| Crystal | Band gap (eV) |
|---|---|
| IrGe | 0 |
| Li2BaGeSe4 | 2.4 |
| TaIrGe | 1.64 |
| YGe | 0 |
| Ge0.969Ga0.026Mo0.005O2 | 4.6 |
| Pb0.88Ge0.12Se | 0.28 |
| Cu6GeWSe8 | 1.59 |
| Tl2Ge2Se5 | 2.0 |
| Ge30P16Te8 | 0.62 |
| Cu2GeS1.2Se1.8 | 1.26 |